The band gap in neodymium(III) oxide amounts to around 4.6 eV.

It takes 3.66 eV to lift an electron across the band gap of Lu0.5Yb0.5VO4.

Chromium(VI) oxide possesses a band gap of about 2.0 eV.

The band gap of tantalum dioxyfluoride (TaO2F) is around 4.1 eV.

Red lead has a band gap of about 2.14 eV.

Take the band gap of zinc monoxide (ZnO) to be about 3.35 eV.

The valence and conduction bands of Bi4Cl3IO4 are separated by around 2.24 eV.

The accepted value for the band gap of TiSnO3 is 1.82 eV.

E_g(Sr2ZnCu2(SeO)2) = 2.16 eV.

Lanthanum lutetium oxide has a band gap of 5.6 eV.